The band gap is 4.5 eV for CdBr2 and 1.05 eV for Cd4HgTe5.